Silver arsenate (Ag₃AsO₄) is a semiconductor. Its band gap is approximately 1.55 eV.

K₂Ag₂Sn₂S₆ exhibits a band gap of 2.43 eV.

Silver aluminum selenide is a semiconductor whose band gap is 2.55 eV.

The band gap of Ag0.5In0.5ZnS2 (1.95 eV) is narrower than that of silver niobium oxide (AgNbO₃) (2.8 eV).

The band gap of AgHgAsS₃ is approximately 1.9 eV.